Band gap
- Gd2S3: 2.55 eV
- CsGdZnS3: 3.7 eV
- Gd3Sc2Ga3O12: 6.4 eV
- GdSi2: 0 eV
- GdFeO3: 2.21 eV
- Gd2Cl3: 0.85 eV